| Compound | $E_g$ (eV) |
|---|---|
| molybdenum diboride | 0 |
| vanadium monoboride | 0 |
| B6Th | 0 |
| ytterbium hexaboride | 0.3 |
| CeCrB4 | 0 |
| Cr3B2 | 0 |